Sm₂Ti₂S₂O₅ ($E_g$ = 2.0 eV) is a semiconductor.

Titanium aluminum carbide 312 is metallic, so its bandgap is 0 eV.

For RbTiPO₅, $E_g$ = 3.35 eV.

Barium bismuth titanate (BaBi₄Ti₄O₁₅) possesses a bandgap of approximately 3.3 eV.

Strontium orthotitanate ($E_g$ = 3.52 eV) is a wide-gap material.

The bandgap of CeTi₂O₆ is 2.7 eV.

The bandgap of Ti₇₀Nb₃₀ is 0 eV, as it is metallic.

BT2 (BaTi₂O₅) has a 3.4 eV bandgap.

Another example is Ca0.98Mg0.02TiO3, with a bandgap of 3.44 eV.

The accepted value for the bandgap of Cs₂TiI₂Br₄ is 1.38 eV.